KFeS2 possesses a band gap of 0.35 eV.

For YFe4P12, the band gap is zero.

NaFe(WO4)2 has a band gap of about 2.3 eV.

Er(FeGe)2 is a metal, with no band gap.

For Fe5SiB2, the band gap is zero.

Fe2B is a metal, with no band gap.

CuFeS2's band gap is 0.53 eV.

For YbFe4Sb12, the band gap is zero.

CeFe4P12 possesses a band gap of 0.13 eV.

What is the band gap of EuFe2As2? It has none, as it is a metal.